Thorium(IV) nitride (Th3N4) is a semiconductor whose band gap is 1.7 eV.

Another example is CaSnN2, with a band gap of 2.3 eV.

Ca3PbN has no band gap: it is a metal.

V2GeN is a metal, with no band gap.